SiC (α)
Band gap: 3.0 eV

CeSi
Band gap: 0 eV

SmCo₉Si₄
Band gap: 0 eV

CuSm₃GeS₇
Band gap: 2.29 eV

RbSmGeSe₄
Band gap: 2.2 eV

SmZnAsO
Band gap: 1.9 eV